Ga0.2In1.8Se3 is known to have a band gap of 1.98 eV.

LiInO₂ possesses a band gap of 4.0 eV.

Going from BaCu₃InS₄ to Zn₂In₂O₅, the band gap rises from 2.02 eV to 2.9 eV.

With a band gap of approximately 2.0 eV, In₂S₃ is a semiconductor.

It takes 3.3 eV to lift an electron across the band gap of GaInO₃.